Some typical values of the bandgap are 1.8 eV for caesium titanium bromide (Cs₂TiBr₆), 2.0 eV for niobium pentabromide, 1.86 eV for Bi₂BrIO₂ and 2.47 eV for Cs3Bi0.96Sb1.04Br9.